## TiC (Fm-3m): Critical (consolute) temperature of the miscibility gap in rock-salt TiC-HfC solid solutions, at 55 mol% TiC: above it Hf replaces Ti in any proportion, below it the alloy unmixes into Ti-rich and Hf-rich carbides
Experimental results
value: 2133 K